Laboratory data

composition & method & Young's modulus [GPa] \\
\hline
Ta7Fe6 (R-3m) & experiment & 257 \\
MgAg0.97Sb (I-4c2, 98% dense) & experiment & 45.2 \\
CrN (Fm-3m, film) & experiment & 400 \\
CrB2 (P6/mmm, 300 K) & experiment & 422.5 \\